{"formula": "AlFeCo2 (Fm-3m, polycrystal): Approximate total magnetic moment per formula unit (not a change) at which Co2FeAl1-xSix levels off at the Si-rich end of the series, as Si replaces Al and x approaches 1 (L21 order for x >= 0.5); it stays below the Slater-Pauling value of 6 muB for x = 1", "source": "experimental", "value [muB per formula unit]": 5.75}
{"formula": "VCoSb (F-43m): Saturation moment per formula unit of ferromagnetic VCoSb, at 0 K", "source": "experimental", "value [muB per formula unit]": 0.18}
{"formula": "MnSb (P63/mmc, 2 K): Net saturation moment per Mn1.13Sb formula unit in the ferromagnetic state at 2 K and 6 T, field perpendicular to c; it includes the antiparallel moments of 0.13 interstitial Mn", "source": "experimental", "value [muB per formula unit]": 3.2}
{"formula": "Zn(CrS2)2 (Fd-3m, 1.5 K): Saturation moment per ZnCr2S4 formula unit (two Cr atoms) with all Cr spins forced parallel by a 47 T field at low temperature; given as close to 6 muB. The zero-field state is antiferromagnetic", "source": "experimental", "value [muB per formula unit]": 6}
{"formula": "Al(FeB)2 (Cmmm, 2 K): Saturation moment of ferromagnetic AlFe2B2 at 2 K, per formula unit (two Fe atoms); the easy axis is [100]", "source": "experimental", "value [muB per formula unit]": 2.4}
{"formula": "CoCO3 (R-3c): Net spontaneous (weak ferromagnetic) moment per CoCO3 formula unit in the canted antiferromagnetic state, lying in the basal plane and extrapolated to 0 K; it is the uncompensated remainder of the two sublattices, not the ordered moment of one Co atom", "source": "experimental", "value [muB per formula unit]": 0.258}
{"formula": "LaCoO3 (C2/c, 4.2 K): Approximate rise in magnetisation when a field of about 60 T drives LaCoO3 out of its non-magnetic ground state at a first-order spin-state transition; a partial polarisation, not the saturation moment", "source": "experimental", "value [muB per formula unit]": 0.5}